When ErMg2 (P63/mmc, at 3.7 K, by neutron diffraction, on a powder) is measured, the direction of the moments is along c.